K2Ce(PO4)2 is a semiconductor whose band gap is 2.46 eV. The conduction band of GaP lies around 2.26 eV above its valence band. NbP is metallic, so its band gap is 0 eV. The band gap of LaZnPO is 1.5 eV. For CuPS3, the band gap is 2.2 eV. LiCdP is characterized by a band gap of 1.3 eV. Ca2P2O7 is an insulator. Its band gap is 8.3 eV. CrPS4 (C2) is a semiconductor whose band gap is 2.0 eV. Al1.04In0.96P2 possesses a band gap of 2.3 eV. Another example is LiZnPS4, with a band gap of 3.38 eV.